| Crystal | Forbidden gap (eV) |
|---|---|
| Na2CaV4O12 | 2.92 |
| BiOBr0.125I0.875 | 1.75 |
| BaSrInO3F | 4.08 |
| Lu2NiMnO6 | 1.56 |